Eg(CsCdBr3) = 4.1 eV. The bandgap in K2Au4CdS4 amounts to about 2.79 eV. CdLa2O2Se2 has a 3.3 eV bandgap. The bandgap of Cd3As1.32P0.68 (0.23 eV) is narrower than that of Cd(InTe2)2 (1.15 eV). For CaMnBi2, the bandgap is zero.